Bi0.3Sb1.7Te3 is a narrow-gap material with a band gap of approximately 0.2 eV. The valence and conduction bands of Sb1.97Cr0.03Te3 are separated by approximately 0.17 eV.